For antimony sulfide bromide (SbSBr), the band gap is 2.22 eV. Going from Ba4SiSb2Se11 to antimony dioxide (SbO2), the band gap rises from 1.43 eV to 3.26 eV. BaSbPt is a metallic conductor, and has no band gap. For Rb3Sb2Br9, E_g = 2.48 eV. TmNiSb has a 0.26 eV band gap.